Cu2GeS1.8Se1.2
Gap: 1.43 eV

SnS1.7Se0.3
Gap: 1.87 eV

Ba₃S(GeOS₃)
Gap: 3.63 eV

iridium disulphide (IrS₂)
Gap: 0.9 eV